| Compound | Eg (eV) |
|---|---|
| NbS₃ (P21/m) | 0.38 |
| Ag₅SbS₄ | 1.6 |
| CaGa₂S₄ | 4.2 |
| CuIr₂S₄ | 0.15 |
| NiS₂ | 0.27 |
| Zn₃(PS₄)₂ | 3.3 |
| InCuSnS₄ | 1.52 |
| Cu0.88Ga0.815Ge0.17S2 | 2.15 |
| CsCuCe₂S₆ | 2.0 |
| SrFBiS₂ | 1.07 |